{"formula": "WS2 (P63/mmc, nanostructure, 300 K): Linear pressure coefficient up to 20 GPa of the out-of-plane Raman A1g mode (420.7 cm-1 at ambient pressure), measured on multiwall WS2 nanotubes rather than a flat crystal and without a pressure medium; positive means the mode hardens with pressure; uncertainty 0.04 cm-1/GPa", "source": "measured", "value [cm-1/GPa]": 2.79}
{"formula": "LiNbO3 (R3c, ferroelectric): E(TO5/6), uniaxial compression along x, Z(YY)Z geometry; positive = hardening under compression", "source": "measured", "value [cm-1/GPa]": 8.17}
{"formula": "GdMnO3 (Pnma, powder, orthorhombic perovskite, 300 K): Ag mode at 275 cm-1, 0-20 GPa", "source": "measured", "value [cm-1/GPa]": 1.06}
{"formula": "SiC (P63mc, 4-layer polytype): Shift of the A1(TO) Raman mode (near 782 cm-1) of 4H-SiC per GPa of uniaxial stress along [0001]; tensile stress is positive, so the mode softens in tension and stiffens in compression", "source": "measured", "value [cm-1/GPa]": -2.67}
{"formula": "Sb2S3 (Pnma, powder, 300 K): Linear coefficient, at zero pressure, of the 153.8 cm-1 Ag Raman mode's frequency under hydrostatic pressure (not uniaxial stress); positive means stiffening on compression", "source": "measured", "value [cm-1/GPa]": 9.7}
{"formula": "Cd(GaS2)2 (I-4): Zero-pressure slope dω/dP of the highest A Raman mode (361 cm-1) under hydrostatic pressure (positive: frequency rises on compression)", "source": "measured", "value [cm-1/GPa]": 3.3}
{"formula": "NaH2N (Fddd, powder, 295 K): pressure coefficient of the Raman N-H asymmetric stretch (3261 cm-1), below 0.9 GPa", "source": "measured", "value [cm-1/GPa]": 10.6}
{"formula": "Y2O3 (Ia-3, nanostructure, C-type cubic bixbyite, 300 K): Fg1", "source": "measured", "value [cm-1/GPa]": -0.27}
{"formula": "C10H8 (P21/c, 295 K): Pressure coefficient dν/dP of the intermolecular Raman mode at 74 cm-1 (ambient); positive = stiffens under hydrostatic pressure; the shift becomes sublinear at higher pressure", "source": "measured", "value [cm-1/GPa]": 29.9}
{"formula": "AlN (P63mc, wurtzite, 300 K): A1(TO) linear coefficient, run 2 (methanol-ethanol medium)", "source": "measured", "value [cm-1/GPa]": 4.3}
{"formula": "InN (P63mc, film, 295 K): Linear hydrostatic pressure coefficient of the E2(low) phonon frequency of wurtzite InN, 88 cm-1 at zero pressure (negative: softens on compression)", "source": "measured", "value [cm-1/GPa]": -0.35}
{"formula": "Cs3Sb2Br9 (P-3m1, powder): Slope of the lowest Raman mode (Eg, 30.2 cm-1 at ambient pressure) with hydrostatic pressure, not uniaxial stress, from 0 to 3 GPa; positive means the frequency rises on compression", "source": "measured", "value [cm-1/GPa]": 2.4}
{"formula": "V4GaS8 (F-43m, 295 K): Shift of the 134 cm-1 F2 Raman mode of cubic GaV4S8 per GPa of hydrostatic pressure (not uniaxial stress); negative means it softens on compression", "source": "measured", "value [cm-1/GPa]": -0.1}
{"formula": "Al2O3 (R-3c, powder): Pressure slope dω/dP of the highest Raman mode, Eg at 751 cm-1; positive means the frequency rises with pressure", "source": "measured", "value [cm-1/GPa]": 4.218}
{"formula": "Cd(GaS2)2 (I-4, 295 K): Zero-pressure slope with hydrostatic pressure of the B Raman mode at 83.5 cm-1, linear term of a quadratic fit; positive means stiffening on compression", "source": "measured", "value [cm-1/GPa]": 0.5}
{"formula": "TiO2 (P42/mnm, doped, rutile, 10 K): O-D stretch of interstitial D+, uniaxial stress tensor component perpendicular to the O-D bond", "source": "measured", "value [cm-1/GPa]": 38}